Some typical values of the gap are 2.49 eV for CdAg2(PS3)2, 2.6 eV for elemental sulfur, 3.47 eV for manganese gallium sulfide (MnGa2S4), 4.64 eV for Ba2In2Si3O10S, 3.1 eV for SrCuSF, 2.28 eV for cadmium thioindate (CdIn2S4), 2.47 eV for CsInSn2S6, 4.1 eV for strontium sulphide, 1.45 eV for Cu2CdGeS0.8Se3.2 and 2.23 eV for NaAsS2.